CaPtSi3 is a metal, with no forbidden gap. CaSnN2 has a forbidden gap of 2.3 eV. CaSiN2 (orthorhombic) is a wide-gap material with a forbidden gap of 4.16 eV. Another example is CaV2O4, with a forbidden gap of about 0.07 eV. Ca3Cu2O4Cl2 has a 1.4 eV forbidden gap. With a forbidden gap of 0.9 eV, Ca2Si is a semiconductor.